SbSI is a semiconductor whose band gap is 1.84 eV.

The conduction band of BiOIO₃ lies 3.2 eV above its valence band.

Ho₂O₃'s band gap is 5.3 eV.

HoFeO₃ is a semiconductor with a band gap of 2.07 eV.

For Ho₂S₃, $E_g$ = 2.58 eV.

For HoB₁₂, the band gap is zero.

HoMnO₃ exhibits a band gap of 1.35 eV.

For Ho, the band gap is zero.

Consider Ho₄O₄Se₃, which has a band gap of about 1.34 eV.

The band gap in Lu0.5Ho0.5VO4 amounts to about 3.68 eV.